CePd2P2 (I4/mmm, powder, ThCr2Si2-type tetragonal, 300 K) | measured | unit cell a = 4.159 Å, c = 9.901 Å
YbNi4As2 (P42/mnm, powder) | measured | unit cell a = 7.204 Å, c = 3.751 Å
CoBi2SO7 (Pbca, 293 K) | measured | unit cell a = 5.415 Å, b = 14.244 Å, c = 15.759 Å, 13.81 Å³ per atom
Nd2In0.87Li0.13Ge2 (P4/mbm, Mo2FeB2-type tetragonal, 300 K) | measured | unit cell a = 7.437 Å, c = 4.326 Å
KC4O5N3H4 (P21/c, 298 K) | measured | unit cell 11.17 Å³ per atom
Cd (P63/mmc) | measured | unit cell a = 2.979 Å, c = 5.618 Å, 21.59 Å³ per atom
Rb2Cr4CuH4O16 (P-1) | measured | unit cell 14.11 Å³ per atom
CaAl4Ir2 (P4/ncc, 295 K) | measured | unit cell a = 7.822 Å
Lu6Sb2Mo (P-62m) | measured | unit cell a = 7.935 Å, c = 4.263 Å, 25.83 Å³ per atom
C24H12Cu2Fe3N3O9Te (P-1, 200 K) | measured | unit cell 12.81 Å³ per atom
C16H8F6O6S2 (P-1, 100 K) | measured | unit cell a = 5.801 Å, b = 8.592 Å, c = 9.705 Å
Bi1.5Sb0.5S3 (Pnma) | measured | unit cell a = 11.24 Å, b = 3.93 Å, c = 11.14 Å
Zr6Ni20P13 (P-6) | measured | unit cell a = 12.485 Å, c = 3.622 Å, 12.54 Å³ per atom
RbCeTe2 (R-3m) | measured | unit cell a = 4.652 Å, c = 25.336 Å, 39.57 Å³ per atom
CaSi2 (R-3m, 6-layer polytype, film) | measured | unit cell a = 3.855 Å, c = 30.6 Å
C4H5NO3 (P-1, 90 K) | measured | unit cell 9.12 Å³ per atom
Fe0.96Pt4.04 (Fm-3m) | measured | unit cell a = 3.871 Å
C2H2N2S2 (Pbca, 296 K) | measured | unit cell a = 8.249 Å
LiCoO2 (R-3m, 298 K) | measured | unit cell a = 2.815 Å, c = 14.052 Å, 8.04 Å³ per atom
Er2FeAl4Ge2 (I4/mmm, polycrystal) | measured | unit cell c = 19.47 Å
Sr2Cr3As2O2 (I4/mmm, powder, tetragonal Sr2Mn3As2O2-type, 300 K) | measured | unit cell a = 4.008 Å, c = 18.83 Å
C5H12ONCl (P21/c, 190 K) | measured | unit cell 8.83 Å³ per atom
C25H19O2 (P-1, 102 K) | measured | unit cell 10.05 Å³ per atom
Na2ZnH4Se2O10 (P-1) | measured | unit cell 10.91 Å³ per atom
TiC0.1N0.9 (Fm-3m, 298 K) | measured | unit cell a = 4.252 Å
YNiH3SO7 (Pnma, 293 K) | measured | unit cell a = 6.97 Å, b = 7.261 Å, c = 10.292 Å, 10.02 Å³ per atom
PdSe1.9Te0.1 (Pbca) | measured | unit cell a = 5.769 Å, b = 5.897 Å, c = 7.716 Å
C4H4ON2S (P-1, 90 K) | measured | unit cell 10.68 Å³ per atom
CdSe0.4S0.6 (P63mc) | measured | unit cell a = 4.22 Å, c = 6.801 Å
BaY0.25Gd0.75Mn2O5 (P4/nmm) | measured | unit cell a = 5.575 Å, c = 7.679 Å
Fe2O3 (R-3c, corundum type (alpha), hexagonal setting) | measured | unit cell a = 5.035 Å, c = 13.748 Å
SrAlGe (P-6m2) | measured | unit cell a = 4.294 Å, c = 4.744 Å